Table 2. Bandgap of some solids
Material	Eg (eV)
CaPtIn₂	0
Cu0.68Ag0.3InTe2	0.9
LiInTe₂	1.5
In₂Se₃ (R3m)	1.35
EuRhIn	0
AgInSe₂	1.23